| Compound | Gap (eV) |
|---|---|
| ZnPS3 | 3.4 |
| LaMg6Ga6S16 | 3.0 |
| Ba2SnS3F2 | 3.21 |
| Mo6S3Br6 | 1.64 |
| TlBiP2S6 | 1.81 |
| SrNdCuS3 | 1.94 |